Mg₁₀Ir₁₉B₁₆ has no band gap: it is a metal. What is the band gap of magnesium thioaluminate? It is 4.14 eV. CeMg₂Cu₉ has a band gap of 0 eV. It is a metal. Consider MgEr₂S₄, which has a band gap of 2.38 eV. The accepted value for the band gap of Ba₂Mg(BO₂)₆ is approximately 6.97 eV. TlMg is a metal, with no band gap. What is the band gap of MgZn? It has none, as it is a metal. K2Mg0.5Zn2.5Se4 is a wide-gap material whose band gap is 3.06 eV. With a band gap of about 1.8 eV, MgSrSnSe₄ is a semiconductor. It takes around 4.8 eV to lift an electron across the band gap of cesium magnesium triiodide.